Ba3ScInO5Cu2S2
Band gap: 2.41 eV

Eu3InP3
Band gap: 0.5 eV

In2O3(ZnO)3
Band gap: 2.6 eV

AgInS2 (chalcopyrite)
Band gap: 1.9 eV

NaIn5S8
Band gap: 2.4 eV

Ga0.2In0.8Sb
Band gap: 0.23 eV